formula	unit cell (experimental)
NaPb3 (Pm-3m)	a = 4.884 Å, 29.13 Å³ per atom
LaSb (Fm-3m, powder)	a = 6.49 Å
TiFe2O5 (Cmcm)	a = 3.725 Å, b = 9.79 Å, c = 9.93 Å, 11.32 Å³ per atom
EuYb2O4 (Pnma, powder)	c = 11.764 Å
V2BP3O12 (P63/m)	a = 13.988 Å, c = 7.452 Å, 11.69 Å³ per atom
TiBrO (Pmmn)	a = 3.487 Å, b = 3.787 Å, c = 8.529 Å, 18.77 Å³ per atom
Fe2Mo3O8 (P63mc)	a = 5.773 Å, c = 10.054 Å, 11.16 Å³ per atom
Sc1.385Y0.223Fe0.113Zr0.102Mn0.054Yb0.038Mg0.024Dy0.015Hf0.014Ca0.011Er0.008Lu0.007Tm0.001Si1.958Al0.051O7 (C2/m)	c = 4.695 Å
Mg0.78Fe0.185Ca0.03Na0.02Si0.99Al0.005O3 (R-3)	a = 4.736 Å, c = 13.57 Å
CsH5C6O6Cl2 (P21/c, 293 K)	13.11 Å³ per atom
Cs2TeI6 (Fm-3m, film)	a = 11.68 Å
TiCr2 (Fd-3m, polycrystal)	a = 6.939 Å
TiS2 (P-3m1, powder)	a = 3.409 Å, c = 5.703 Å
SrLiTa2HO7 (Ama2, powder)	c = 18.761 Å
C6H8AuN3 (C2/m, 100 K)	10.48 Å³ per atom
Fe1.6Co0.4MnSi (Fm-3m, L2_1 full Heusler, 300 K)	a = 5.66 Å
CsI (Pm-3m, 298 K)	a = 4.57 Å
EuC10 (Im-3)	a = 10.97 Å, 10.00 Å³ per atom
Na2Mg(CO3)2 (R-3, powder, 298 K)	a = 4.938 Å, c = 16.388 Å
V4As3 (C2/m)	15.09 Å³ per atom
La1.67Ba0.33NiO4 (I4/mmm, powder, tetragonal K2NiF4-type, 300 K)	a = 3.848 Å, c = 12.83 Å
HfNbTa (Im-3m)	a = 3.388 Å
C12H10ClI3N2Pb (P21/c, 293 K)	15.77 Å³ per atom
H8PbC3Br4N6 (P21/c, 296 K)	14.46 Å³ per atom
CaCrSi4O10 (P4/ncc)	a = 7.378 Å, c = 15.119 Å, 12.86 Å³ per atom
PdPb2 (I4/mcm)	a = 6.849 Å, c = 5.833 Å, 22.80 Å³ per atom
Ba7In2Se6F8 (C2/m, 153 K)	23.82 Å³ per atom
Ba2CrWO6 (P-62c, 6-layer polytype, powder)	a = 5.7 Å, c = 13.99 Å
RbGd2CuS4 (Cmcm, 153 K)	a = 4.003 Å, b = 13.71 Å, c = 13.815 Å, 23.69 Å³ per atom
SiO2 (P42/mnm)	a = 4.179 Å, c = 2.665 Å, 7.76 Å³ per atom
C5H9 (P21/c, 150 K)	8.67 Å³ per atom
Rb2Sn(AsS3)2 (P-3, 293 K)	c = 7.454 Å